Bandgap
- SrC6: 0 eV
- SrNi5As3: 0 eV
- Sr0.95Ti0.95Cu0.05O3: 3.27 eV
- SrRu2As2: 0 eV
- SrCuO2: 1.42 eV
- SrTiO3: 3.2 eV